Cd3Se3O10 is a wide-gap material with a band gap of 4.39 eV. Eu2O3 is a wide-gap material with a band gap of 4.3 eV. Eg(Ba2LaBiO6) = 1.6 eV. Consider LaMnO3, which has a band gap of around 1.1 eV. Gd2MoO6 possesses a band gap of around 3.28 eV. The conduction band of Pb3Nb4O13 lies approximately 2.95 eV above its valence band. CrTaO4 is a semiconductor with a band gap of about 2.82 eV. Ag2MoO4 is a wide-gap material with a band gap of approximately 3.38 eV. Another example is Cs2HgSe2(H2O)2, with a band gap of approximately 2.4 eV. Ni0.5Zn0.5Fe2O4 is a semiconductor whose band gap is about 2.02 eV.